- Ti1.007S2 (P-3m1, along c, 300 K): thermal conductivity (measured) 0.63 W/(m K)
- ZnTe (F-43m, 295 K): thermal conductivity (measured) 13 W/(m K)
- GaAgSe2 (I-42d, 295 K): thermal conductivity (measured) 1.1 W/(m K)
- Al2O3 (R-3c, in the basal plane, 295 K): thermal conductivity (measured) 36 W/(m K)
- LaCuSeO (P4/nmm, polycrystal, 84% dense, 295 K): thermal conductivity (measured) 2.1 W/(m K)
- Ca2RuO4 (Pbca, in the basal plane, 295 K): thermal conductivity (measured) 5.1 W/(m K)
- LaSbSe2O (P4/nmm, polycrystal, 97% dense, 295 K): thermal conductivity (measured) 1.5 W/(m K)
- Ge0.95Sn0.05 (Fd-3m, 770 nm, 295 K): thermal conductivity (measured) 18 W/(m K)
- LiYF4 (I41/a, in the basal plane, 300 K): thermal conductivity (measured) 5.8 W/(m K)
- SnS (Pnma, 300 K): thermal conductivity (measured) 2.4 W/(m K)
- Sb2Se3 (Pnma, 300 K): thermal conductivity (measured) 1 W/(m K)
- ZrCoBi (F-43m, polycrystal, subtracted, 295 K): thermal conductivity (measured) 9 W/(m K)
- Eu0.96Fe4Sb11.94 (Im-3, 97% dense, subtracted, 300 K): thermal conductivity (measured) 1.8 W/(m K)
- PbGa6Te10 (P3221, polycrystal, 298 K): thermal conductivity (measured) 0.59 W/(m K)